For LaRh3B, the bandgap is zero. SrB6 exhibits a bandgap of around 1.0 eV. The bandgap of ThOs3B2 is 0 eV, as it is metallic. For CeRh3B2, the bandgap is zero.